For PbVO₂(SeO₃)F, the band gap is 2.69 eV. The band gap of Li₂Nd₂Ti₃O₁₀ is approximately 3.65 eV. Red copper oxide (Cu₂O) is known to have a band gap of 2.1 eV. Going from mercury monoxide to lanthanum hafnium oxynitride (LaHfO₂N), the band gap rises from 2.2 eV to 3.35 eV. Zn₄B₆O₁₃ is an insulator. Its band gap is 5.8 eV.